Forbidden gap
- Pt5Th: 0 eV
- ThNi5: 0 eV
- CuTh2: 0 eV
- Th3N4: 1.7 eV